NiHf₂ has an energy gap of 0 eV. It is a metal.

LaNi₉Si₄ has no energy gap: it is a metal.

What is the energy gap of TaNi₂Al? It has none, as it is a metal.

The energy gap of K(NiSe)₂ is 0 eV, as it is metallic.

The energy gap of YNi₅ is 0 eV, as it is metallic.

NiZr₂ is a metallic conductor, and has no energy gap.